The accepted value for the band gap of Ba2MgMoO6 is around 2.7 eV. GaMo3 is a metallic conductor, and has no band gap. For AgLu(MoO4)2, $E_g$ = 3.08 eV. For Rb2Ba(MoO4)2, $E_g$ = 4.4 eV.